Cd2GaAgS4 has a 2.28 eV band gap. Another example is Cu0.75Ag0.2InTe2, with a band gap of approximately 0.93 eV. Silver subfluoride (Ag2F) has a band gap of 0 eV. It is a metal. It takes 2.95 eV to lift an electron across the band gap of silver aluminate. Consider cesium silver antimony bromide, which has a band gap of around 1.64 eV. Another example is AgPbBiSe3, with a band gap of approximately 0.48 eV. Cs1.96K0.04AgBiBr6 has a 1.75 eV band gap. The band gap in K2Ag2SnSe4 amounts to 1.8 eV. What is the band gap of AgHgAsS3? It is around 1.9 eV. The band gap in AgBi3S5 amounts to 0.6 eV.